| Compound | Bandgap (eV) |
|---|---|
| BaZn(SeO₃)₂ | 3.8 |
| Ca(ZnSb)₂ | 0.26 |
| ZnS0.7O0.3 | 3.1 |
| BiZn₂VO₆ | 2.4 |
| Zn0.92Cd0.08Se | 2.61 |
| K₂ZnS₂ | 3.9 |